Bi2S3
Band gap: 1.3 eV

Bi2YO4Cl
Band gap: 2.5 eV

C18H42Bi2I9N3
Band gap: 2.02 eV

Cs3Sb1.48Bi0.52Cl9
Band gap: 2.83 eV

Cs2KBiCl6
Band gap: 3.35 eV

Nb3Bi
Band gap: 0 eV

Cs4Cd(BiCl6)2
Band gap: 3.2 eV

Bi2Mo0.94W0.06O6
Band gap: 2.56 eV

BiNa
Band gap: 0 eV

Bi2Fe4O9
Band gap: 2.1 eV